The accepted value for the bandgap of GaSe0.7Te0.3 is 1.79 eV.

La₂Mn₂Se₂O₃ is a semiconductor whose bandgap is approximately 1.38 eV.